- NaAlSi (P4/nmm, from 2.2 to 7 K, from the heat capacity, on a single crystal): Sommerfeld coefficient (measured) 2.17 mJ/(mol K²)
- Th7Fe3 (P63mc, by heat capacity, on a polycrystal): Sommerfeld coefficient (measured) 52.7 mJ/(mol K²)
- Bi2Ir2O7 (Fd-3m, in zero field, from 0.05 to 4 K, from the heat capacity, on a single crystal): Sommerfeld coefficient (measured) 16 mJ/(mol K²)
- Cr2AlC (P63/mmc, on a polycrystal): Sommerfeld coefficient (measured) 17.15 mJ/(mol K²)